Gap
- BMo₂: 0 eV
- GdMo₆S₈: 0 eV
- LaMo₆S₈: 0 eV
- AgMo₆Se₈: 0 eV
- SmMo₆Se₈: 0 eV
- Be₂₂Mo: 0 eV